Cesium europium bromide (CsEuBr3) has a 2.9 eV band gap.

Cs3Bi1.34Sb0.66Br9 has a band gap of around 2.49 eV.

Indium monobromide (InBr) has a 2.13 eV band gap.

Cs3Bi2I6Br3 is a semiconductor. Its band gap is 2.05 eV.

The conduction band of CsCu2Br3 lies about 3.89 eV above its valence band.

Magnesium bromide's band gap is about 8.2 eV.